Table 9. Energy gap of some solids
Material	E_g (eV)
Mg3Sb1.2Bi0.8	0.24
LaRu4Sb12	0
NaSbTe2	0.47
Cu2Sb	0
TiIrSb	2.4
Ca5Al2Sb6	0.5
InSbMoO6	2.9
MnSb2S4	1.0
Sr2Sb2Se3O2	1.72
Li3Sb (hexagonal)	1.0